SrNb2V2O11
Forbidden gap: 2.01 eV

CoGa2O4
Forbidden gap: 3.55 eV

LaBiSSeO
Forbidden gap: 0.5 eV

Be3Al2Si6O18
Forbidden gap: 8.9 eV

PbBiO2Cl
Forbidden gap: 2.55 eV

Na2CaV4O12
Forbidden gap: 2.92 eV